Band gap
- U3Ni3Sn4: 0 eV
- NdVO4 (zircon): 3.72 eV
- OsV3: 0 eV
- Lu0.5Yb0.5VO4: 3.66 eV
- Lu0.5Ho0.5VO4: 3.68 eV
- ScV6Sn6: 0 eV